What is the bandgap of LaPt₂Ge₂? It has none, as it is a metal. GeS0.46Se0.54 is characterized by a bandgap of 1.36 eV. Take the bandgap of Ag₂GeTe₃ to be 0.25 eV. The bandgap of Ta₂Ge is 0 eV, as it is metallic. The accepted value for the bandgap of K₂Hg₃Ge₂S₈ is around 2.7 eV. CsBiGeS₄ possesses a bandgap of approximately 2.28 eV.